What is the bandgap of CeMo₂Si₂C? It has none, as it is a metal. Bi₂Mo₂O₉ (E_g = 3.1 eV) is a wide-gap material.